K2Cr3As3
Band gap: 0 eV

KTa0.5Nb0.5O3
Band gap: 3.6 eV

K4Ce2Ta10O30
Band gap: 2.3 eV

K7NbAs4
Band gap: 1.8 eV

KZn2BO3Br2
Band gap: 5.93 eV

KPb2Br5
Band gap: 4.12 eV